Ru₂Si₃ (orthorhombic)
Gap: 1.08 eV

Mo₄Ru₂Se₈
Gap: 1.3 eV

PrRu₄As₁₂
Gap: 0 eV

Ru₂YZn₂₀
Gap: 0 eV

RuO₂
Gap: 0 eV

RuTi
Gap: 0 eV

RuSe₂
Gap: 0.9 eV

LaRu₂As₂
Gap: 0 eV

LaRuSi₃
Gap: 0 eV

B₄Ru₄Y
Gap: 0 eV